The accepted value for the forbidden gap of Dy2Mo2O7 is approximately 0.17 eV. The conduction band of CsH3(SeO3)2 lies 4.77 eV above its valence band. For DyV2BiO8, the forbidden gap is around 2.66 eV. Eg(cadmium(II) oxide (CdO)) = 0.84 eV. Silica is an insulator. Its forbidden gap is about 9.0 eV. Eg(Pb2BO3Br) = 3.33 eV. Another example is Ba2Mg(BO2)6, with a forbidden gap of 6.97 eV. The forbidden gap in GeO2 (rutile) amounts to around 4.68 eV. Tb4O4Se3 possesses a forbidden gap of about 1.38 eV. Yttria has a forbidden gap of around 5.6 eV.